Measured properties

## TaFe1.826V0.174 (P63/mmc)
Lab-measured results
unit cell: a = 4.846 Å, c = 7.899 Å

## ErFe3B4O12 (R32, 296 K)
Lab-measured results
unit cell: a = 9.566 Å, c = 7.591 Å, 10.03 Å³ per atom

## SnH16Cl4O8 (C2/c, 200 K)
Lab-measured results
unit cell: 11.94 Å³ per atom

## C8H9N3O2 (P-1, 120 K)
Lab-measured results
unit cell: 9.11 Å³ per atom